For LiB3O5, the band gap is 7.78 eV.

MgTa2O6 possesses a band gap of about 4.28 eV.

NdInO3 is known to have a band gap of approximately 4.13 eV.

Sr2InO3CuSe is a semiconductor whose band gap is approximately 1.88 eV.

Y3GaO6 has a band gap of 5.49 eV.

Zr4Pd2O is a metallic conductor, and has no band gap.